Table 3. Energy gap of some solids
Material	$E_g$ (eV)
TlGaSe2	1.93
Zn2InGaO5	3.23
CaGaSi	0
GaN	3.4
GaMo3	0
Lu2CoGa8	0
Li0.8Zn0.2Ge1.8Ga0.2N3	3.54
LaGaS2O	3.0
RbGaGeS4	3.26
Ga4SnS7	3.1